composition & method & spin orbit splitting [eV] \\
\hline
CuInSe2 (I-42d, at room temperature, by spectroscopic ellipsometry, on a single crystal) & experiment & 0.23 \\
ZnS (F-43m) & experiment & 0.067 \\